YAl3 (P63/mmc, 773 K): Solubility limit of La in Ni3Sn-type YAl3 at 500 °C, given as the lowest Y fraction x of the Y-rich YxLa1-xAl3 solid solution (La replaces at most 16% of the Y; a miscibility gap lies beyond) | experimental | value 0.84 Y fraction x of the rare-earth sites